The valence and conduction bands of PbHfO3 are separated by around 3.4 eV. Pb2Ru2O6.5 is a metallic conductor, and has no band gap. What is the band gap of PbBi2Te4? It is around 0.2 eV. PbIn6Te10 is a semiconductor whose band gap is about 1.08 eV. Take the band gap of Pb2Pd(SeO3)2Cl2 to be 1.96 eV. Consider CsPbBr2.1Cl0.9, which has a band gap of 2.47 eV.